Laboratory data

| composition | unit cell, lab-measured |
|---|---|
| LuRu3C (Pm-3m, powder) | a = 4.106 Å |
| PH4NO3 (Cmce) | a = 10.433 Å, b = 10.871 Å, c = 12.588 Å, 9.91 Å³ per atom |
| CrCdF6 (R-3) | a = 5.14 Å, c = 14.075 Å, 13.42 Å³ per atom |
| C11H7ClFN3O (P-1, 180 K) | 10.89 Å³ per atom |
| LiMg (Im-3m) | a = 3.484 Å |
| Sr3MoN4 (Pbca) | a = 9.737 Å, b = 11.511 Å, c = 10.438 Å, 18.28 Å³ per atom |
| InCuSnS4 (I-4, nanostructure) | a = 5.511 Å, c = 11.13 Å |
| Gd0.249Zr0.751N0.983O0.025 (Fm-3m) | a = 4.662 Å |
| Ni2GeO4 (Fd-3m, powder, 8 K) | a = 8.216 Å |
| Ce2NCl3 (Ibam, powder) | a = 6.869 Å, b = 13.59 Å |
| EuGaGe (P63/mmc, 292 K) | a = 4.265 Å, c = 18.041 Å, 23.68 Å³ per atom |
| Ca2RuO4 (Pbca) | a = 5.394 Å, b = 5.6 Å, c = 11.765 Å, 12.69 Å³ per atom |
| Mg1.5Fe0.5SiO4 (Imma) | a = 5.717 Å, b = 11.506 Å, c = 8.299 Å |
| NaSbCO2F3 (Cc) | 13.81 Å³ per atom |
| CaAgIn (Imm2) | a = 4.827 Å, b = 7.5 Å, c = 8.355 Å |
| Fe3C (Pnma, polycrystal) | a = 5.092 Å, b = 6.751 Å, c = 4.514 Å |
| SrMnFeBiO6 (R-3c, 90 K) | a = 5.481 Å, c = 13.403 Å |
| Sr0.995La0.005TiO3 (Pm-3m, 297 K) | a = 3.905 Å |
| CsP(HO2)2 (P21, 100 K) | a = 7.899 Å, b = 6.294 Å, c = 4.898 Å |
| PuOs2 (P63/mmc) | a = 5.337 Å, c = 8.683 Å |
| (NH4)2IrCl6 (Fm-3m) | a = 9.87 Å |
| La4PClO8 (P21/c, 293 K) | 16.68 Å³ per atom |
| CuIn0.89Zn0.11Se2 (I-42d, nanostructure) | a = 5.785 Å, c = 11.593 Å |
| YVO3 (Pnma, powder, orthorhombic distorted perovskite (GdFeO3 type), C-type orbital order, Pbnm setting, 65 K) | a = 5.282 Å, b = 5.589 Å, c = 7.55 Å |
| GaMo4Se8 (F-43m, 300 K) | a = 10.202 Å, 20.42 Å³ per atom |
| Fe3Pb8F24 (P-1) | 14.64 Å³ per atom |
| CsBaFe3F12 (C2/c, 130 K) | 15.68 Å³ per atom |
| Cd3(As0.66P0.34)2 (P42/nmc, tetragonal P42/nmc) | a = 8.886 Å, c = 12.46 Å |
| GdNi3.5Cu1.5 (P6/mmm) | a = 4.939 Å, c = 3.986 Å |
| Cs5CaNi4F15 (P63/mmc, 300 K) | a = 6.239 Å, c = 25.27 Å, 17.04 Å³ per atom |
| MgSiO3 (Pbcn) | a = 9.349 Å, b = 8.929 Å, c = 5.361 Å, 11.19 Å³ per atom |
| Ba3V2O8 (R-3m) | a = 5.762 Å, c = 21.287 Å, 15.70 Å³ per atom |